LaOs₄As₁₂
Band gap: 0 eV

La₃Ru₈B₆
Band gap: 0 eV

LaSO
Band gap: 2.56 eV

La₂Rh₃Ge₅
Band gap: 0 eV